The conduction band of SnBi2S4 lies 0.54 eV above its valence band.

The band gap in La4Ge3S6O6 amounts to approximately 3.67 eV.

SnS0.83Se1.17 has a band gap of around 1.53 eV.

Another example is GeSnS3, with a band gap of 2.23 eV.